The conduction band of LiIn(IO₃)₄ lies 4.27 eV above its valence band.

E_g(Li₂BaGeS₄) = 3.66 eV.